compound	value (measured) [eV]
ZnTe (F-43m): Activation energy (±0.4 eV) of Te tracer self-diffusion in Te-saturated ZnTe, D = 2×10^4 exp(-E/kT) cm2/s. The authors propose interstitial Te as the mobile defect because D rises with Te pressure, so this is its formation plus migration energy at the Te-rich limit, not a formation energy alone	3.8
Co (Fm-3m): Formation energy of one Co vacancy in fcc cobalt, from vacancies in thermal equilibrium at high temperature (positive: it costs energy to make the vacancy)	1.91
TiO2 (Pbca, nanostructure): Band gap of unchanged brookite (Pbca) TiO2, the reference for anatase (3.05 eV) and rutile (2.98 eV) in the same study	3.26
SiC (P63mc, 6-layer polytype): Energy of a 3T2 excited level of neutral Mo4+ above its 3A2 ground level, on a quasi-cubic Si site in 6H-SiC (the lower of two zero-phonon absorption lines identified by magnetic resonance; not a distance from a band edge)	1.147
LiCSN (Pnma, polycrystal): Migration enthalpy of a Li vacancy in anhydrous LiSCN (barrier for long-range, DC transport; not a formation energy); positive is a barrier; uncertainty ±0.08 eV	0.89
CdSe (P63mc): Exciton deformation potential C1 of wurtzite CdSe: the energy shift shared by the A, B and C excitons per unit strain along [0001], with in-plane strain held fixed. Tensile strain is positive, so a negative value lowers the energy under tension. It is only one part of the gap's slope: the lowest (A) exciton shifts by C1 + C3 per unit [0001] strain	-0.76
Cs3Sb2Cl9 (P321, powder): Bowing parameter B of the indirect band gap of Cs3(Sb1-xBix)2Cl9 over x = 0 to 1, in Eg = x Eg(Bi) + (1-x) Eg(Sb) - B x(1-x); positive means the mixed crystals' gap lies below the line between the end members	0.8
SrTiO3 (Pm-3m): approximate depth below the Fermi level of the in-gap photoemission peak attributed to oxygen vacancies, in a crystal reduced until metallic	1
ZnO (F-43m, film): Energy of the direct optical transition of ZnO in the rocksalt structure at 10 GPa, lying above its 2.45 eV indirect gap (the energy itself, not a shift)	4.6
MgCl2 (R-3m): Photon energy of the optical absorption band of the trapped-electron centre in γ-irradiated MgCl2, taken to be the F centre (a Cl vacancy holding one electron); an optical transition, not a formation energy	3.35
BaF2 (Fm-3m, nanostructure): Activation energy of long-range fluoride-ion conduction in nanocrystalline BaF2 with 20% of the Ba replaced by Ca, down from 0.78 eV in undoped BaF2 milled the same way	0.64
AgCl (Fm-3m): Formation enthalpy of one cation Frenkel pair (a silver vacancy plus a silver interstitial) in AgCl, estimated by extrapolation from high-temperature measurements; positive means it costs energy to form	1.4
Ag (Fm-3m, film): Peak energy of an interband optical transition of metallic Ag (not a band gap) that stays unshifted when dilute Al is alloyed into the fcc phase	5.73
Ba(FeAs)2 (I4/mmm): Binding energy of the Zn 3d level (about 10 eV, positive means below the Fermi level) in Zn-doped BaFe2As2, with Zn substituting on the Fe site, not the As site; seen for net Zn fractions of about 0.07 and 0.21 of the Fe sites	10
BaSO4 (Pnma, powder): Activation energy for thermal decay of the SO3- centre (an oxygen vacancy holding one unpaired electron) in natural barite: upper end of the 0.87-1.18 eV range found for three samples. It is a positive barrier for loss of the ESR signal on heating, not a formation energy	1.18
Zn (P63/mmc): Formation energy of a Zn vacancy in zinc, from a trapping-model fit to positron data taken along [0001] (±0.03 eV; positive means it costs energy to form)	0.59